Band gap
- C4H8N2O3: 4.95 eV
- U3F12(H2O): 3.8 eV
- Pb2VO2(SeO3)2Cl: 2.41 eV
- SrSnO3: 4.16 eV